Ca5MnPb3 has no energy gap: it is a metal. For Pb3Ca, the energy gap is zero. For PbSb2S4, the energy gap is 1.13 eV. The energy gap of Na2MgPb is 0 eV, as it is metallic.